Measured properties

BiFeO3 (R3c, rhombohedrally distorted perovskite, hexagonal setting, 300 K) | lab-measured | unit cell a = 5.571 Å, c = 13.868 Å
CaV3O7 (Pnma, 250 K) | lab-measured | unit cell a = 10.436 Å, b = 10.367 Å, c = 5.292 Å, 13.01 Å³ per atom
ScInAg2 (Fm-3m) | lab-measured | unit cell a = 6.72 Å, 18.97 Å³ per atom
Eu2Pt2Ga (C2/c, powder) | lab-measured | unit cell b = 5.862 Å